For TlI, the band gap is around 2.8 eV. Tl₂O₃ is a semiconductor with a band gap of 1.4 eV. How wide is the band gap in Tl₃AsS₄? It's approximately 1.8 eV. What is the band gap of Tl₂SiSe₃? It is 2.1 eV. TlV₆S₈ is metallic, so its band gap is 0 eV. It takes about 2.74 eV to lift an electron across the band gap of TlHgCl₃. The accepted value for the band gap of Tl₂Te₃ is 0.7 eV. For Tl0.9In0.9Sn0.1Se2, the band gap is about 1.66 eV. Tl₄GeSe₄ has a band gap of 1.6 eV. TlGaSnSe₄ possesses a band gap of approximately 1.95 eV.